Band gap
- CuBS2: 3.61 eV
- CdGa2S2Se2: 2.67 eV
- Cu3TbS3: 1.62 eV
- CsTaGeS5: 1.99 eV